Reported measurements

CrPbO4 (P21/c, at room temperature, by optical absorption, on a natural crystal) by measurement -> optical gap 2.3 eV
ZnO0.99F0.01 (P63mc, film, transmittance) by measurement -> optical gap 3.32 eV
Te2Mo (P63/mmc, film, 1 layer, photoluminescence, 2 K) by measurement -> optical gap 1.19 eV
AgAlO2 (R-3m, powder, diffuse reflectance) by measurement -> optical gap 3.6 eV
CsYCdSe3 (Cmcm, for light along the 11.1 Å axis, at an unstated temperature, by optical absorption, on a single crystal) by measurement -> optical gap 2.54 eV
Zn0.9899Sc0.0101O (P63mc, film, transmission) by measurement -> optical gap 3.45 eV
KCl (Fm-3m, lowest absorption peak) by measurement -> optical gap 7.8 eV
AgGaO2 (R-3m, optical onset) by measurement -> optical gap 2.38 eV
CrI3 (C2/m, transmittance and reflectance, 300 K) by measurement -> optical gap 1.14 eV
C18H12 (C2/c, transmission EELS, 20 K) by measurement -> optical gap 3.3 eV
Cs2AgBiCl6 (Fm-3m, UV-vis absorption) by measurement -> optical gap 2.61 eV
Mg(ScSe2)2 (Fd-3m, a weak edge, below a stronger one near 2.8 eV, at 295 K, from a Tauc plot of absorption, on a powder) by measurement -> optical gap 2.3 eV